| Crystal | Band gap (eV) |
|---|---|
| Nb6C5 | 0 |
| CoC2(SN)2 | 3.2 |
| Mo2Ti2AlC3 | 0 |
| ZnCN2 | 4.32 |
| PbCO3 | 4.4 |
| LaBrC | 0 |
| C18H14N2O2S2 | 2.46 |
| Ca5C60 | 0 |
| LuNi2B2C | 0 |
| Ca2Pb | 0.46 |